| compound | value [eV], experimental |
|---|---|
| LaB6 (Pm-3m, (111) face): Work function of the (111) face of a thick LaB6 single crystal, from the Richardson plot of a hot thermionic cathode (not a room-temperature value) | 3.4 |